Sn4Ir is metallic, so its energy gap is 0 eV.

Consider SnS1.62Se0.38, which has an energy gap of approximately 1.79 eV.